RbNi2Se2 is a metal, with no bandgap. Rb2PtI6 is known to have a bandgap of around 1.33 eV. Consider RbSnAsS5, which has a bandgap of 2.07 eV. RbC8 is a metal, with no bandgap.